Sr3Ti2O5F4 has a band gap of 3.51 eV. Sr2GaSbO6 is characterized by a band gap of 3.83 eV.